Take the forbidden gap of LiTa₃(Bi₂O₇)₂ to be approximately 3.5 eV.

The forbidden gap of AgSbO₃ (ilmenite) is approximately 2.4 eV.

It takes 3.94 eV to lift an electron across the forbidden gap of gallium iodate (Ga(IO₃)₃).

Zr₄Rh₂O is a metallic conductor, and has no forbidden gap.

Ca₂Os₂O₇ exhibits a forbidden gap of about 0.24 eV.

Rb1.54Cu0.77Ti7.23O16 has a 2.35 eV forbidden gap.